Some typical values of the bandgap are 2.5 eV for gallium(II) sulfide, 0 eV for NbPS, 3.31 eV for silver sulfite, 2.48 eV for NaInS0.5Se1.5, 1.8 eV for AgIn5S8 and 1.19 eV for Cu2ZnSnS0.92Se3.08.